The band gap of Cd5Te4Se is approximately 1.43 eV.

EuTe's band gap is 2.0 eV.

AgTe4Au has a band gap of 0 eV. It is a metal.

ZrTe3 is a metal (E_g = 0 eV).

Ge3Bi2Te6 has a band gap of 0.24 eV.

The conduction band of Zn0.88Mn0.12Te lies about 2.32 eV above its valence band.